Bandgap
- Li2HgGeSe4: 2.27 eV
- DyMo6Se8: 0 eV
- Ba3Ta2Se9: 1.6 eV
- SnMo6Se8: 0 eV
- Ba2YInSe5: 2.31 eV
- GaV4Se8: 0.17 eV
- Hf3SeS5: 1.73 eV
- KZrCuSe3: 0.9 eV
- Sn2SbS1.8Se0.2I3: 1.6 eV
- Tl4GeSe4: 1.6 eV